{"formula": "Si (Fd-3m, 295 K): piezoresistance coefficient π44 (off-diagonal resistivity, as a fraction of the unstressed resistivity, per unit of shear stress in the cube axes, tension being positive) of lightly doped n-type silicon, at room temperature", "source": "experimental", "value [× 10⁻¹¹ per Pa]": -13.6}